The accepted value for the band gap of Cs2UCl6 is about 3.17 eV. U6Ni is a metal (Eg = 0 eV). Ni2SnU2 is a metal (Eg = 0 eV). URu2Al10 is a metal, with no band gap.